The gap of I (1.3 eV) is narrower than that of Zn(IO3)2 (3.9 eV).